| Crystal | E_g (eV) |
|---|---|
| Li2ZnSnS4 | 2.87 |
| CdSnSBr2 | 2.72 |
| Li2MgSnSe4 | 2.62 |
| Sn4Se3S | 0.94 |
| Cs2SnCl4.86Br1.14 | 4.03 |
| Au5Sn | 0 |
| SnS1.62Se0.38 | 1.79 |
| Gd2SnSe5 | 1.7 |
| CuSnCrS4 | 0.9 |
| Cu3LiSn2O6 | 2.2 |